formula, source, Debye temperature [K]
"La3Te4 (I-43d, calorimetric)", lab-measured, 205
"CoSb3 (Im-3, elastic)", lab-measured, 306
"Sn0.921In0.079Te (Fm-3m, calorimetric)", lab-measured, 187
"Ca3(CoO3)2 (R-3c, calorimetric)", lab-measured, 415